By experiment, one obtains for GdMnO3 (Pnma, roughly, to a metrically cubic structure, at room temperature, by x-ray diffraction and Raman spectroscopy, on a powder) a transition pressure of 50 GPa. By experiment, one obtains for Yb2Pd2In (P4/mbm, roughly, to a structure that is probably monoclinic, at 300 K, by synchrotron x-ray diffraction, on a powder) a transition pressure of 0.65 GPa. By experiment, one obtains for AgInTe2 (I-42d, roughly, to a rock-salt type, possibly slightly distorted, by nuclear magnetic resonance, on a powder) a transition pressure of 3 GPa.